The band gap in SrZnSnS₄ amounts to around 2.83 eV. Distrontium magnesium disilicate (Sr₂MgSi₂O₇) has a band gap of around 7.0 eV. SrFe₂P₂ is metallic, so its band gap is 0 eV. Sr₄Ta₂O₉ has a wider band gap (4.81 eV) than Li₃SrMnN₃ (1.11 eV). E_g(strontium bromoiodide (SrIBr)) = 5.7 eV.